Laboratory data

composition, source, value [1e-3 eV/GPa]
"CaMoO4 (I41/a, tetragonal scheelite): linear term of quadratic fit to measured gap versus pressure, at zero pressure", experimental, -8
"CdS (Fm-3m): Pressure coefficient dEg/dP of the indirect band gap of rock-salt (NaCl-structured) CdS, linear up to about 55 GPa; negative means that the gap narrows under compression (applied pressure, not biaxial strain)", experimental, -5.7